## YbOCl (R-3m, layered trigonal R-3m, in the basal plane, 1.8 K)
Experimental results
saturation moment per atom: 0.5667 μB

## TbMgCo4 (F-43m, powder, 10 K)
Experimental results
saturation moment per atom: 0.4667 μB